Eg(copper selenophosphate (Cu3PSe4)) = 1.35 eV. It takes approximately 2.0 eV to lift an electron across the gap of magnesium germanium phosphide (MgGeP2).